For PbTe0.5Se0.35S0.15, the bandgap is 0.33 eV.

The bandgap in Zn4In2S7 amounts to about 2.79 eV.

What is the bandgap of CsTaGeS5? It is about 1.99 eV.

It takes 1.86 eV to lift an electron across the bandgap of Ba2ThCu2S5.

The bandgap of LaOCuS (3.1 eV) is narrower than that of diboron trisulfide (3.7 eV).